What is the band gap of La6Ni6P17? It has none, as it is a metal.

For NiNb3S6, the band gap is zero.

NdNiO3 has a band gap of around 0.2 eV.

With a band gap of approximately 1.7 eV, Ni2Mo3O8 is a semiconductor.

CdCNi3 has no band gap: it is a metal.

NpNiSi2 is a metal (Eg = 0 eV).

What is the band gap of Bi3Ni? It has none, as it is a metal.

Ni3Sn2S2 has no band gap: it is a metal.

The band gap of La7Ni3 is 0 eV, as it is metallic.

HfNi2Sn has a band gap of 0 eV. It is a metal.